Reported measurements

In the laboratory, Ta6S (C2/c) shows a unit cell of 17.4 Å³ per atom.
In the laboratory, SrBrF (P4/nmm) shows a unit cell of a = 4.22 Å, c = 7.34 Å.
According to lab measurements, Co4Nb2O9 (P-3c1, trigonal corundum-derived, 50 K) has a unit cell of c = 14.16 Å.
In the laboratory, Sb2S3 (Pnma) shows a unit cell of a = 11.28 Å, b = 3.83 Å, c = 11.2 Å, 24.2 Å³ per atom.
In the laboratory, Cs3Bi (Fm-3m, powder) shows a unit cell of a = 9.31 Å.
According to lab measurements, Ir (Fm-3m, powder, fcc) has a unit cell of a = 3.84 Å.
According to lab measurements, ZnH8C3N2O6 (Pna21, 200 K) has a unit cell of a = 8.68 Å, b = 7.72 Å, c = 11.51 Å, 9.6 Å³ per atom.
According to lab measurements, Gd3GaFeS7 (P63, 293 K) has a unit cell of a = 9.69 Å, c = 6.13 Å.
In the laboratory, H6C4O3 (P21/c, 110 K) shows a unit cell of 8.7 Å³ per atom.
According to lab measurements, Ta0.6W0.4C (Fm-3m) has a unit cell of a = 4.39 Å.
According to lab measurements, Cs4Zr3Se14 (C2/c, 153 K) has a unit cell of 31.9 Å³ per atom.
According to lab measurements, C8H12I2Se (C2/c, 143 K) has a unit cell of 11.7 Å³ per atom.